compound & method & value [Ti fraction x in V1-xTixAl3] \\
\hline
Al3V (I4/mmm): Ti fraction x in V1-xTixAl3 (Ti replacing V, not Al) at which the measured lattice constants change slope: a, c and c/a all grow with Ti content, steeply and nonlinearly below this x and linearly above it & experiment & 0.35 \\